The valence and conduction bands of Ga0.6In1.4Se3 are separated by 2.09 eV. The accepted value for the forbidden gap of Sn2P2Se6 is 1.73 eV. CsCdCeSe3 is characterized by a forbidden gap of 2.4 eV. $E_g$(Bi2Te2.1Se0.9) = 0.33 eV. Sr2InO3CuSe ($E_g$ = 1.88 eV) is a semiconductor. It takes about 2.49 eV to lift an electron across the forbidden gap of BaHgGeSe4.